$E_g$(Ag₂PbSiS₄) = 1.87 eV. For Ba₂Si₅N₈, the forbidden gap is 4.43 eV. LaRhSi has no forbidden gap: it is a metal. Praseodymium disilicide is a metal, with no forbidden gap.